La3Pd5Si is a metallic conductor, and has no band gap.

SrLa4Ti4O15 is characterized by a band gap of 3.82 eV.

Lanthanum(III) hydride is a semiconductor with a band gap of 1.87 eV.

LaS0.254Se0.746F (E_g = 2.28 eV) is a semiconductor.